| Material | $E_g$ (eV) |
|---|---|
| SrNbO2N | 1.8 |
| Ba2TbBiO6 | 0.92 |
| Ba2In2O5 | 2.94 |
| Ba1.9Eu0.1MgSi2O7 | 6.89 |
| In(PO3)3 | 5.6 |
| BiCuTeO | 0.4 |
| Be2SiO4 | 8.5 |
| YMn2O5 | 1.21 |
| SmInO3 | 4.12 |
| HgSO4 | 4.13 |